| Material | E_g (eV) |
|---|---|
| Tl2O3 | 1.4 |
| PdCrO2 | 0 |
| LiNiO2 | 0.4 |
| Ba2Ca(BO2)6 | 6.97 |